Reported measurements

| composition | band gap [eV], experimental |
|---|---|
| La2Ti2O7 (P21, powder, layered perovskite, UV-Vis diffuse reflectance) | 4.0 |
| NiPS3 (C2/m, monoclinic layered, spectroscopic ellipsometry) | 1.8 |
| Ti0.935Ho0.009Yb0.037Mg0.019O2 (I41/amd, doped, anatase, optical absorption) | 3.1 |
| Ag2SeO3 (P21/c, powder, diffuse reflectance) | 3.7 |
| NaLiZnS2 (P-3m1, UV-Vis transmission) | 3.4 |
| SnBr2 (Pnma, optical absorption, 300 K) | 3.5 |
| CrSb2 (Pnnm, marcasite) | 0.1 |
| GaN (P63mc, nanostructure, cathodoluminescence, 20 K) | 3.5 |
| Zn0.05Cd0.95S (P63mc, Schottky-diode photocurrent threshold, 295 K) | 2.5 |
| ZrSe2 (P-3m1, film) | 1.1 |
| Sb2S2Se (Pnma, optical transmission) | 1.4 |
| GeS (Pnma, room-temperature absorption) | 1.6 |
| ZrO2 (P21/c) | 5.5 |
| In0.179Ga0.821N (P63mc, 49 nm, spectroscopic ellipsometry, 295 K) | 2.8 |